Measured properties

Mn2AlB2 (Cmmm): Néel temperature (antiferromagnetic order) of Mn2AlB2 with none of the Mn replaced by Fe | measured | value 315 K
Mg(MnSn)6 (P6/mmm, powder): Curie temperature, below which the Mn moments order ferromagnetically (easy-plane, all Mn planes parallel) | measured | value 290 K
Cr2CuS4 (Fd-3m, polycrystal): Antiferromagnetic Néel temperature with 90% of the Cu replaced by Zn, Cu0.1Zn0.9Cr2S4 (CuCr2S4 without Zn is ferromagnetic) | measured | value 25 K
NdO (Fm-3m, film, (001) face): Highest temperature at which weak ferromagnetic order (non-zero remanent magnetization and anomalous Hall effect) persists in 9 nm and 12 nm thick NdO (001) films, far above the main Curie temperature (19 K in a 45 nm film) | measured | value 40 K